Eg((Al0.11Ga0.89)2O3) = 4.88 eV.

Eg(In0.8Ga1.2HgSe4) = 1.89 eV.